How wide is the energy gap in Ba3Sc2Ag2Se2O5? It's 2.58 eV. YBa2Cu3O6 has an energy gap of approximately 1.7 eV. The energy gap of BaOs4P12 is 0 eV, as it is metallic. The valence and conduction bands of Li2BaGeS4 are separated by about 3.66 eV. Ba2ThS6 is characterized by an energy gap of about 2.46 eV. For LiBaF3, the energy gap is approximately 9.8 eV. The valence and conduction bands of BaPd(SeO3)2 are separated by 2.15 eV. BaYSi4N7 is a wide-gap material whose energy gap is approximately 4.9 eV. The conduction band of BaS lies 3.8 eV above its valence band. For Ba2Hf0.96Zr1.04S6, Eg = 1.92 eV.